TmSbPd
Gap: 0.09 eV

AsPd2
Gap: 0 eV

CePd2Al
Gap: 0 eV

PdTe
Gap: 0 eV

BiPd2
Gap: 0 eV

UPd2Sn
Gap: 0 eV

LaPdBi
Gap: 0.05 eV

PdSbTe
Gap: 0 eV

Cs2PdBr6
Gap: 1.6 eV

PdAuScAl
Gap: 0 eV